Band-gap energy
- InSb: 0.17 eV
- Ga0.85In0.15Se: 1.89 eV
- Ga0.2In0.8P: 1.54 eV
- Tl₂In₂SeS₃: 2.19 eV